The gap is 1.38 eV for Ag2HgSnS4, 4.0 eV for SrSn0.8Al0.2O3, 3.4 eV for SnBr2 and 1.92 eV for SnS1.74Se0.26.